Table 7. Forbidden gap of some solids
Material	$E_g$ (eV)
Zn0.83Cd0.17Se	2.49
Cd	0